Na₆Pb₃(PS₄)₄
Band gap: 2.7 eV

KBiP₂S₆
Band gap: 2.3 eV

BaCd₂P₂
Band gap: 1.46 eV

cadmium tetraphosphide
Band gap: 1.0 eV

silicon diphosphide
Band gap: 2.0 eV

K₂BaP₂S₆
Band gap: 4.1 eV

Cs₆Sn₂Se₄(PSe₅)₂
Band gap: 2.09 eV

TlBiP₂S₆
Band gap: 1.81 eV

ThPS
Band gap: 0 eV

BaFe₂(PO₄)₂
Band gap: 1.5 eV